CsCu5Se3 is characterized by a band gap of about 1.4 eV.

E_g(CsCdCeSe3) = 2.4 eV.

What is the band gap of Cs2HgSn3Se8? It is approximately 1.96 eV.

CsYSiS4 has a 3.8 eV band gap.

E_g(CsPbBr2.4Cl0.6) = 2.41 eV.

Cesium magnesium iodide is a wide-gap material with a band gap of about 4.8 eV.